For Cu2CdGeS3.2Se0.8, the bandgap is about 1.88 eV.

With a bandgap of 1.28 eV, Ge2SeS is a semiconductor.

Another example is Ag0.5Ga0.5Ge0.5Se2, with a bandgap of 1.86 eV.

AgBiSeO has a bandgap of 0.95 eV.

The bandgap in RbSc(SeO3)2 amounts to 4.9 eV.

For Nd2Se3, the bandgap is approximately 1.6 eV.